## Sb2Te3 (R-3m, (0001) face)
Experimental results
work function: 5 eV

## Au (Fm-3m, film)
Experimental results
work function: 5 eV

## TiC0.96 (Fm-3m, (100) face)
Experimental results
work function: 3.8 eV

## Pt (Fm-3m, (111) face)
Experimental results
work function: 6.1 eV

## MoS2 (P63/mmc, monolayer)
Experimental results
work function: 4.5 eV

## HfC (Fm-3m)
Experimental results
work function: 4.6 eV

## SiIr (Pnma)
Experimental results
work function: 5.1 eV

## K (Im-3m, film, 293 K)
Experimental results
work function: 2.3 eV

## InSe (R3m, (001) face)
Experimental results
work function: 4.5 eV

## NiTe2 (P-3m1, (0001) face, 300 K)
Experimental results
work function: 4.5 eV

## Cu (Fm-3m, (210) face)
Experimental results
work function: 4.4 eV

## SnS (Pnma, surface, (100) face, orthorhombic layered, 300 K)
Experimental results
work function: 4.3 eV

## C (P63/mmc, monolayer, graphene)
Experimental results
work function: 4.6 eV

## Pt (Fm-3m, (320) face)
Experimental results
work function: 5.2 eV

## Cu (Fm-3m, surface, fcc)
Experimental results
work function: 4.4 eV

## MoSe2 (P63/mmc, monolayer, hexagonal monolayer, 300 K)
Experimental results
work function: 4.3 eV

## AlSb (F-43m, (110) face)
Experimental results
work function: 4.9 eV

## LaCoSi (P4/nmm)
Experimental results
work function: 2.7 eV